La₂Ti₂O₇'s band gap is 3.8 eV.

With a band gap of 7.08 eV, GdAl₃(BO₃)₄ is an insulator.

The band gap in TeO₃ amounts to 3.25 eV.

CrFeO₃ is characterized by a band gap of 1.67 eV.